Ga1.8In0.2O3 is a wide-gap material. Its band gap is 4.36 eV.

Ga2S3 is a semiconductor. Its band gap is 2.84 eV.

The conduction band of GaAs0.6P0.4 lies around 1.91 eV above its valence band.

GaAs0.4P0.6's band gap is 2.1 eV.

YGa2 is a metal (Eg = 0 eV).

The band gap of CeGa2 is 0 eV, as it is metallic.

Ga0.90In0.10Se exhibits a band gap of 1.92 eV.

How wide is the band gap in Dy4GaSbS9? It's approximately 2.58 eV.

In3GaAs4 is known to have a band gap of 0.57 eV.

Ga2Sn2S5 is known to have a band gap of about 2.14 eV.